Values from experiment

[measured] InTe (I4/mcm, powder, 80 K): Bond length from Se to its two nearest (tetrahedral-site) In atoms in InTe0.7Se0.3, with 30% of Te replaced by Se, at 80 K; the In-Te bond in pure InTe is 2.821 A: value = 2.605 A
[measured] LaVO3 (Pnma, film, 295 K): Length of the Pbnm b axis, inclined about 45° to the film plane, under about -0.5% (compressive) biaxial strain in a pseudocubic (001) plane that is Pbnm (110); 5.553 Å in the unstrained bulk: value = 5.551 A
[measured] CoSi (P213, powder): Nearest-neighbour Co-Si bond length in undoped CoSi, the reference for Ge substitution on the Si site: value = 2.33 A
[measured] AlF3 (R-3c, powder, 295 K): Hexagonal lattice constant c of R-3c AlF3 compressed to 39.1 GPa, down from 12.4456 Å at ambient pressure: value = 12.122 A
[measured] Sr(MnAs)2 (P-3m1, 5 K): Lattice constant a (P-3m1 cell) of SrMn2As2 at 5 K, in the collinear antiferromagnetic state with spins antiparallel from one Mn plane to the next; the value itself, not a change; uncertainty 0.01 A: value = 4.29 A
[measured] InSb (F-43m, film): End point at 100% Bi of the linear (Vegard) trend of the measured cubic lattice constant of InSb with up to 2.4% of Sb replaced by Bi; Bi expands the lattice (an extrapolation, uncertainty 0.010 A): value = 6.626 A
[measured] ZrO2 (Fm-3m, powder): Lattice constant of cubic (fluorite) zirconia with 8 mol% Y2O3, compressed to 35.9 GPa in neon at room temperature; the sample is pseudo-cubic tetragonal at ambient pressure and cubic above about 31 GPa: value = 4.907 A
[measured] Si (Fd-3m, film): Sb-Si nearest-neighbour bond length around substitutional Sb in Si, at about 2 to 4 at.% Sb (longer than the host Si-Si bond of 2.35 A): value = 2.54 A
[measured] Na2Mg(CO3)2 (R-3): C-O bond length under 5.95 GPa of hydrostatic pressure at room temperature, against 1.282 A at zero pressure (unchanged within the 0.005 A error): value = 1.277 A
[measured] LaB6 (Pm-3m, 300 K): Cubic lattice constant under 39.1 GPa of pressure, down from 4.1581 A at ambient pressure, with no phase transition on the way: value = 3.9387 A
[measured] LiNbO3 (R3c, powder): Length of the three long Fe-O bonds of mostly Fe2+ on the Li site in reduced LiNbO3 with 1 mol% Fe (the long Li-O bond in the undoped crystal is about 2.26 A): value = 2.18 A
[measured] GaN (P63mc, film): Increase of the in-plane lattice constant a of wurtzite ScxGa1-xN on going from x = 0 to x = 0.17 (positive means expansion): value = 0.08 A